Measurements on Li2SO4 (P21/c, 298.15 K) yield a heat capacity of 118 J/(mol K). By experiment, one obtains for RuSe2 (Pa-3, 298.15 K) a heat capacity of 69.87 J/(mol K). By experiment, one obtains for GaP (F-43m, 300 K) a heat capacity of 44.2 J/(mol K). Measurements on AlAs (F-43m, 300 K) yield a heat capacity of 43.2 J/(mol K). Measurements on SrS (Fm-3m, 298.15 K) yield a heat capacity of 48.7 J/(mol K). Measurements on CrAs (Pnma, 298.15 K) yield a heat capacity of 52.3 J/(mol K). By experiment, one obtains for KClO4 (Pnma, 298.15 K) a heat capacity of 112.4 J/(mol K). Measurements on Ti2O3 (R-3c, 298.15 K) yield a heat capacity of 97.4 J/(mol K).